How wide is the band gap in CF0.5? It's 2.2 eV.

Tantalum dioxide fluoride (TaO₂F) possesses a band gap of approximately 4.1 eV.

For KBe₂BO₃F₂, the band gap is approximately 8.43 eV.

Antimony trifluoride is known to have a band gap of 4.3 eV.

Barium magnesium fluoride (E_g = 9.5 eV) is an insulator.

The band gap of zinc fluoride is 7.0 eV.